## LaMn2Si2 (I4/mmm, for Mn, 2 K)
Experimental results
ordered moment: 2.4 μB

## NdGa3Cu (I4mm, for Nd, 0.3 K)
Experimental results
ordered moment: 2.13 μB

## O6RhSr4 (R-3c, at 3 K, by neutron diffraction, on a polycrystal, for Rh)
Experimental results
ordered moment: 0.66 μB

## Ba2CoGe2O7 (P-421m, melilite type, orthorhombic Cmm2 description, for Co, 0 K)
Experimental results
ordered moment: 2.81 μB

## Li2MnO3 (C2/m, monoclinic layered honeycomb, for Mn, 10 K)
Experimental results
ordered moment: 2.29 μB

## CeRhIn5 (P4/mmm, tetragonal HoCoGa5-type, for Ce)
Experimental results
ordered moment: 0.59 μB

## Sr2CoWO6 (P21/c, powder, for Co, 4 K)
Experimental results
ordered moment: 2.35 μB

## V3O5 (P2/c, powder, for V, 1.5 K)
Experimental results
ordered moment: 1.05 μB

## Cr2ReO6 (P42/mnm, powder, for Re, 2 K)
Experimental results
ordered moment: 0.26 μB

## CaMn2Ge2 (I4/mmm, powder, for Mn, 2 K)
Experimental results
ordered moment: 2.67 μB

## TbCoGe (Pnma, powder, for Tb, 1.5 K)
Experimental results
ordered moment: 8.9 μB

## MnTe2 (Pa-3, for Mn, 4 K)
Experimental results
ordered moment: 4.28 μB

## BaFe2S2.26Se0.59 (Cmcm, for Fe, 6 K)
Experimental results
ordered moment: 1.34 μB

## Li2VSiO5 (P4/nmm, powder, for V, 1.44 K)
Experimental results
ordered moment: 0.63 μB

## Co3FeN (Pm-3m, film, for Co, 300 K)
Experimental results
ordered moment: 1.47 μB

## Ca2Y2Cu5O10 (Fmmm, edge-sharing CuO2 chain structure, for Cu)
Experimental results
ordered moment: 0.9 μB

## Tl2Mn2O7 (Fd-3m, powder, for Mn)
Experimental results
ordered moment: 2.907 μB

## HoInCu4 (F-43m, powder, for Ho, 0.065 K)
Experimental results
ordered moment: 4.57 μB

## La3SrLiMnO8 (I4/mmm, for Mn, 2 K)
Experimental results
ordered moment: 2.3 μB

## CeNiAsO (P4/nmm, powder, tetragonal 1111 (ZrCuSiAs type), for Ce, 2 K)
Experimental results
ordered moment: 0.37 μB

## Ce0.75La0.25B6 (Pm-3m, for Ce, 0.074 K)
Experimental results
ordered moment: 0.42 μB

## Cu2Fe2Ge4O13 (P21/m, monoclinic, antiferromagnetic state, for Cu, 1.5 K)
Experimental results
ordered moment: 0.38 μB

## Ni2MnIn (Fm-3m, for Mn, 15 K)
Experimental results
ordered moment: 3.7 μB

## DyFe6Sn6 (Cmcm, powder, for Dy, 3.6 K)
Experimental results
ordered moment: 5.2 μB

## MnNiSb (F-43m, at 15 K, by polarised neutron scattering, for Mn)
Experimental results
ordered moment: 3.79 μB

## Cs2CoCl4 (Pnma, orthorhombic Pnma, for Co, 0.08 K)
Experimental results
ordered moment: 1.7 μB

## Pb4Fe3O8Cl (P4/mmm, powder, for Fe, 10 K)
Experimental results
ordered moment: 3.94 μB

## MnV2O4 (Fd-3m, roughly, at 5 K, by neutron diffraction, on a powder, for V)
Experimental results
ordered moment: 1.3 μB

## CaV2O4 (P21/c, powder, antiferromagnetic low-temperature phase, for V)
Experimental results
ordered moment: 1.06 μB

## Ba2NiOsO6 (Fm-3m, powder, for Os, 5 K)
Experimental results
ordered moment: 0.97 μB

## Sr2CoSi2O7 (P-421m, for Co, 2.3 K)
Experimental results
ordered moment: 2.94 μB

## LaCo1.98As2 (I4/mmm, for Co, 10 K)
Experimental results
ordered moment: 0.44 μB